Experimental results

FeGe (P213, extrapolated to 0 K from data above 225 K, by small-angle neutron scattering, on a polycrystal) was studied experimentally, and its spin stiffness equals 194 meV Å².